Reported measurements

Researchers measured Cr0.92Mo0.08Si2 (P6222, 94% dense) and found that its unit cell is a = 4.439 Å, c = 6.376 Å.
When EuAl4Si2Ir (P4/mmm, 295 K) is measured, the unit cell is a = 4.194 Å, c = 8.269 Å.